Ga2O3 (C2/m, film): Activation (binding) energy of the shallow Hf donor in Hf-doped homoepitaxial beta-Ga2O3 films, from electrical transport; positive means below the conduction-band minimum (Hf amount not stated) | measured | value 41.8 meV
PdSe2 (Pbca): Activation energy of the acceptor level assigned to Ir on the Pd site, measured upward from the valence band maximum, at about 5e17 Ir per cm3; upper end of the 61-68 meV range from Arrhenius fits of resistivity and Hall carrier density | measured | value 68 meV
SiC (F-43m, 3-layer polytype, 4.2 K): Binding energy of the isolated substitutional nitrogen donor in 3C-SiC (dilute limit): depth of its 1s(A) ground state below the conduction band minimum, positive meaning inside the gap | measured | value 54.2 meV
InP (F-43m, film): Largest decrease of the fundamental band gap, relative to InP, in InNxP1-x films made by N ion implantation (positive means a smaller gap). It was found in the most N-rich films; implanted doses went up to x = 0.048, and the N fraction actually alloyed was only estimated, from a band anticrossing model, as above 0.01 | measured | value 180 meV
SiC (P63mc, 4-layer polytype): Ionisation energy (level above the valence band top) of an isolated Al acceptor substituting for Si on the hexagonal site of 4H-SiC | measured | value 197.9 meV
GaSb (F-43m, film): binding energy of the shallow carbon acceptor, above the valence-band top | measured | value 12.9 meV
SiC (F-43m, 3-layer polytype): Valley-orbit splitting of the isolated nitrogen donor in 3C-SiC (dilute limit): energy of the 1s(E) level above the 1s(A) ground state, positive meaning 1s(E) is shallower | measured | value 8.34 meV
C (P6/mmm, film, 2 layers): Work function of two-layer graphene minus that of the thick, graphite-like part of the same flake (positive: the thin sheet's is higher), hole-doped on SiO2 and measured in air | measured | value 82 meV
ZnSe (F-43m): Hole binding energy of the deep Ag acceptor in ZnSe: depth of its level above the valence-band maximum (positive = inside the gap), dilute Ag, uncertainty 2 meV | measured | value 430 meV
InP (F-43m, nanostructure): Band gap of wurtzite InP minus that of zinc blende InP (positive: the wurtzite gap is wider), from photoluminescence of single nanowires | measured | value 80 meV
Bi2Te3 (R-3m, 6 K): Photoemission estimate of the bulk gap at the zone centre (Dirac point to conduction-band bottom, not the fundamental gap) in Bi1.96Mn0.04Te3 at 6 K, down from 300 meV in undoped Bi2Te3; uncertainty ±10 | measured | value 260 meV
InP (F-43m, 5 K): Ionisation energy of the Be acceptor in InP, i.e. the height of its level above the valence-band edge, from the Be-related emission at 1.382 eV at 5 K; uncertainty 3 meV | measured | value 41.3 meV
Bi (R-3m, film): Band gap (positive = gap, negative = band overlap) fitted to Hall carrier density versus temperature, for a Bi/Sb superlattice of 10 A Bi / 1 A Sb with (0001) interfaces; the same fit, of limited absolute accuracy, gives -25 meV for a pure Bi film | measured | value 0 meV
Si (Fd-3m, 79 K): Approximate fall in energy of the band-to-band photoluminescence peak of silicon at 79 K as boron rises from 1.4e19 to 1.1e20 cm^-3; positive means a redshift. It is the net of gap narrowing and the opposing valence-band filling, so it is smaller than the gap narrowing itself | measured | value 10 meV
In2O3 (Ia-3, powder): Ionisation (activation) energy of the neutral shallow donor formed by muonium, the light analogue of hydrogen, in In2O3, at infinite dilution: 47 ± 6 meV, positive meaning a level below the conduction band minimum. The authors put the donor depth between this value and twice it (94 meV). The muon's site was not determined | measured | value 47 meV
Ga2O3 (C2/m): Depth of the shallow donor level below the conduction band in Sn-doped beta-Ga2O3 with 3.28e17 electrons per cm3 at room temperature | measured | value 26.7 meV